Table 1. Gap of some solids
Material	Eg (eV)
BaCuSF	3.2
BaAlBO₃F₂	7.52
Ba₂InO₃F	4.28
KF	10.8
CaF₂	12.0
BaZnBO₃F	5.56